Table 8. Band gap of some solids
Material	$E_g$ (eV)
Bi2TeO5	3.21
Ga2SeTe2	1.27
Bi2Te1.5S1.5	0.2
USbTe	0